Going from FeAsS to SnS1.88Se0.12, the bandgap rises from 0.78 eV to 2.01 eV. Ag6PS5Br is a semiconductor whose bandgap is 1.95 eV. NdSF exhibits a bandgap of 2.6 eV. For La4InSbS9, Eg = 2.07 eV. NaB3P2S10 is known to have a bandgap of approximately 3.42 eV. LaGaS2O (Eg = 3.0 eV) is a semiconductor. Pb7Sb8S19 is characterized by a bandgap of around 1.4 eV. Consider Pb2GeS4, which has a bandgap of 2.29 eV. MgDy2S4 is characterized by a bandgap of about 2.38 eV.